Values from experiment

Experiment gives KH3C2S3 (P21/c, 200 K) a unit cell of 17.98 Å³ per atom.
Experiments find that Zr6V5Al7 (P63/mmc, 295 K) has a unit cell of a = 5.31 Å, c = 8.668 Å.
Experiment gives H2CSN2O (P21/c, 293 K) a unit cell of 11.74 Å³ per atom.
Experiments find that CuCo2S4 (Fd-3m, nanostructure) has a unit cell of a = 9.45 Å.
Experiment gives La0.2Pr0.2Nd0.2Sm0.2Tb0.2B6 (Pm-3m, cubic CaB6-type) a unit cell of a = 4.134 Å.
Experiments find that C12H7NOS (P21/c, 100 K) has a unit cell of 10.27 Å³ per atom.
Experiments find that Ba3.88Eu0.12Si6O15.85N0.1 (P21/c, doped, monoclinic triple-chain silicate) has a unit cell of a = 12.466 Å, b = 4.683 Å, c = 13.924 Å.
Experiments find that ZnH14C4S2N2O6 (C2/c, 296 K) has a unit cell of 9.91 Å³ per atom.